The energy gap of UAlRh is 0 eV, as it is metallic. UPt₅ is metallic, so its energy gap is 0 eV. UPd₂In is a metal (E_g = 0 eV). Ni₂SnU₂ is a metal (E_g = 0 eV).